Ba0.42Sr0.58Si2 is known to have a band gap of 1.17 eV.

Cu2BaGeS4 is characterized by a band gap of around 2.49 eV.

How wide is the band gap in BaGe2? It's around 1.0 eV.

The band gap of BaTiS3 is 0.3 eV.

For Ba3In2O5Cu2S1.5Se0.5, E_g = 1.65 eV.

BaCoSO and BaBi2Nb2O9 have band gaps of 1.3 and 3.3 eV, respectively.

The band gap of BaSe3 (1.6 eV) is narrower than that of BaAu2S2 (2.49 eV).

The accepted value for the band gap of BaHgSnS4 is about 2.77 eV.